| Compound | Bandgap (eV) |
|---|---|
| Cu3O4V | 1.17 |
| Zn3V2TeO10 | 2.96 |
| ZrV2 | 0 |
| RbCu2VS4 | 1.45 |
| V3Ni | 0 |
| Tl3VS4 | 1.8 |